{"formula": "InSe (P-6m2, nanostructure)", "source": "experimental", "highest zone-centre phonon [cm⁻¹]": 226}
{"formula": "Ge3N4 (Fd-3m, powder)", "source": "experimental", "highest zone-centre phonon [cm⁻¹]": 856}
{"formula": "BiI (C2/m)", "source": "experimental", "highest zone-centre phonon [cm⁻¹]": 115}
{"formula": "CaO (Fm-3m)", "source": "experimental", "highest zone-centre phonon [cm⁻¹]": 311}
{"formula": "Se (P3121, film, trigonal)", "source": "experimental", "highest zone-centre phonon [cm⁻¹]": 237}
{"formula": "KCoF3 (Pm-3m, at room temperature, by infrared reflectivity, on a single crystal)", "source": "experimental", "highest zone-centre phonon [cm⁻¹]": 423}
{"formula": "CaUO4 (R-3m, powder)", "source": "experimental", "highest zone-centre phonon [cm⁻¹]": 695}
{"formula": "Bi0.2Sb1.8Te3 (R-3m)", "source": "experimental", "highest zone-centre phonon [cm⁻¹]": 163}